HgBi2S4 has a band gap of 1.41 eV.

The band gap in Ba3In2Cu2S2O5 amounts to 1.77 eV.

KInSn2S6 is a semiconductor. Its band gap is 2.17 eV.

It takes about 0.22 eV to lift an electron across the band gap of Hf3Fe(CuS4)2.